| Crystal | Band gap (eV) |
|---|---|
| NaTePO₅ | 3.83 |
| BaLa₄Ti₄O₁₅ | 3.85 |